The band gap of LuC₂ is 0 eV, as it is metallic. Going from LuMnO₃ to Lu0.5Er0.5VO4, the band gap rises from 1.1 eV to 3.68 eV. The valence and conduction bands of Lu0.5Sc0.5FeO3 are separated by 1.75 eV. The band gap of LuSi is 0 eV, as it is metallic. Al₂Lu is metallic, so its band gap is 0 eV.